Experimental results

| composition | unit cell, experimental |
|---|---|
| Ce2Si3Ni (P6/mmm) | a = 4.048 Å, c = 4.289 Å |
| C9H11CuI2N2 (P42, 223 K) | a = 14.015 Å, c = 6.658 Å, 13.08 Å³ per atom |
| Fe2TeSe (P4/nmm) | a = 3.791 Å, c = 5.957 Å |
| CuH12Br4N2O2 (P-421m, 20 K) | a = 7.869 Å, c = 8.248 Å, 12.16 Å³ per atom |
| C7H8N4S (P21, 296 K) | 10.49 Å³ per atom |
| SiBiTe3 (R-3, powder) | a = 7.27 Å, c = 21.343 Å |
| BaPS3 (Pc, 298 K) | a = 6.741 Å |
| HgTe (F-43m) | a = 6.36 Å, 32.16 Å³ per atom |
| Bi2O3 (P21/c) | 16.47 Å³ per atom |
| B4W (P63/mmc) | a = 5.2 Å, c = 6.34 Å, 7.42 Å³ per atom |
| C14H6Mn2O6 (P-1, 150 K) | a = 6.764 Å, b = 6.99 Å, c = 8.232 Å |
| Fe2.86Ga0.14O4 (Fd-3m, nanostructure) | a = 8.376 Å |
| Mo0.2W0.8C (P-6m2) | c = 2.83 Å |
| Lu2Zr2O7 (R-3) | a = 9.661 Å, c = 8.961 Å |
| CuH6C4O6 (P21/c, 290 K) | 9.76 Å³ per atom |
| C6H6N3O2 (P-1, 293 K) | 10.56 Å³ per atom |
| YMnSi (P4/nmm, powder) | a = 3.978 Å, c = 7.152 Å |
| Be0.08Zn0.92O (P63mc, film) | a = 3.236 Å |
| YMg (Pm-3m) | a = 3.81 Å, 27.65 Å³ per atom |
| CeAl3Ni2 (P6/mmm, polycrystal) | a = 5.329 Å, c = 4.052 Å |
| Li9S3N (Pm-3m, powder) | a = 5.525 Å |
| Ca0.48Sr0.52Co1.92As2 (I4/mmm) | a = 3.959 Å, c = 11.202 Å |
| Tl4CrI6 (Cccm) | a = 12.596 Å, b = 12.941 Å, c = 9.602 Å, 35.57 Å³ per atom |
| C12H30Cd3Cl8N4O2 (P21/c, 293 K) | 11.01 Å³ per atom |
| H4CN2O (P-421m, 123 K) | a = 5.578 Å, c = 4.695 Å, 9.13 Å³ per atom |
| Nd2Te5 (Cmcm) | a = 4.409 Å, b = 44.1 Å, c = 4.409 Å, 30.62 Å³ per atom |
| BaNdInO4 (P21/c, 293 K) | 15.78 Å³ per atom |
| TeMo5O16 (P21/c) | 13.43 Å³ per atom |
| TmAl2 (Fd-3m, powder) | a = 7.78 Å |
| TbAl3B4O12 (R32, 100 K) | a = 9.299 Å, c = 7.259 Å, 9.06 Å³ per atom |
| LiTaGeO5 (C2/c) | 12.59 Å³ per atom |
| BH5O2F4 (P21/c) | 9.41 Å³ per atom |